[measured] In2S3 (Fd-3m, powder, cubic defect spinel): alpha to phi, onset on compression: value = 10.2 GPa
[measured] Zr (P6/mmm, 295 K): Pressure at which hcp (alpha) and P6/mmm (omega) Zr have equal Gibbs energy at room temperature, extrapolated from the phase boundary measured at high temperature; hcp is the stable phase below it and omega above it: value = 3.4 GPa
[measured] LiH2N (I-4): Pressure (approximate) at which tetragonal I-4 alpha-LiNH2 is recovered from the high-pressure beta phase on decompression, against an onset of about 12 GPa on compression. The beta phase's space group was not determined: value = 8 GPa
[measured] Bi2Se3 (C2/m, powder, monoclinic sevenfold C2/m, 9 K): monoclinic C2/m to monoclinic C2/c: value = 20 GPa
[measured] K (Im-3m, polycrystal, 10 K): Pressure at which bcc potassium transforms to the fcc phase on compression at 10 K (uncertainty 1 GPa): value = 13 GPa
[measured] LaP (Fm-3m): Approximate pressure at which rock-salt LaP transforms on compression to the tetragonal (P4/mmm, distorted CsCl-type) phase: value = 24 GPa
[measured] Te2Pd (P-3m1, powder): Zero-pressure bulk modulus B0 from a Birch-Murnaghan fit to the volume under hydrostatic pressure below 8 GPa at room temperature (helium medium, fitted with B0' = 7.0): value = 59 GPa
[measured] SnO (P4/nmm, tetragonal alpha-PbO type, 300 K): semiconductor to metal transition at room temperature: value = 5 GPa